Table 6. Band gap of some solids
Material	Eg (eV)
GaAs0.4P0.6	2.1
Nb3P	0